Reported measurements

| compound | unit cell, experimental |
|---|---|
| Ba2GdInTe5 (Cmc21, 153 K) | a = 4.501 Å, b = 20.064 Å, c = 14.078 Å, 35.32 Å³ per atom |
| Sb3O2F5 (P2/c) | 16.76 Å³ per atom |
| HC4NCl2O2 (P21/c, 298 K) | 14.92 Å³ per atom |
| V2CdP2O9 (Pnma) | a = 14.308 Å, b = 6.318 Å, c = 7.248 Å, 11.70 Å³ per atom |
| RbNdTe2 (R-3m) | a = 4.598 Å, c = 25.365 Å, 38.70 Å³ per atom |
| BaTb2Mn2O7 (C2/m) | 12.66 Å³ per atom |
| LiPH2O4 (Pna21) | a = 6.253 Å, b = 7.656 Å, c = 6.881 Å, 10.29 Å³ per atom |
| NaTaO3 (Pna21) | a = 5.513 Å, b = 5.494 Å, c = 7.751 Å, 11.74 Å³ per atom |
| YMoB4 (Pbam) | a = 6.028 Å, b = 11.645 Å, c = 3.612 Å |
| TiAlN2 (Fm-3m) | a = 4.165 Å |
| Ce0.85Eu0.15O1.925 (Fm-3m, doped, cubic fluorite) | a = 5.426 Å |
| LaSF (P4/nmm, powder) | c = 6.987 Å |
| OsSe2 (Pa-3) | a = 5.946 Å |
| NiH12SO10 (P43212, 25 K) | a = 6.778 Å, c = 18.176 Å, 8.70 Å³ per atom |
| RbZn4P3 (P4/mmm, 200 K) | a = 4.059 Å, c = 10.069 Å, 20.74 Å³ per atom |
| CaCu3Ir4O12 (Im-3) | a = 7.474 Å |
| Ba0.7Eu0.3TiO3 (Pm-3m, 300 K) | a = 3.98 Å |
| CuH6C4O6 (P21/c, 150 K) | 9.58 Å³ per atom |
| Li2PdO3 (C2/m, powder) | a = 5.121 Å, b = 8.844 Å, c = 5.109 Å |
| CsGdP4O12 (P21/c, 292 K) | 13.74 Å³ per atom |
| KTe2O6 (C2/m) | 14.34 Å³ per atom |
| Ta6S (C2/c) | 17.44 Å³ per atom |
| Ni0.81Co0.19Cu0.01As0.98Se1.00S0.01 (Pa-3) | a = 5.831 Å |
| Yb2Si2O7 (C2/m, powder, 298 K) | a = 6.796 Å, b = 8.873 Å, c = 4.708 Å |